For Zn0.59Be0.41Se, the band gap is 3.64 eV.

Be is a metallic conductor, and has no band gap.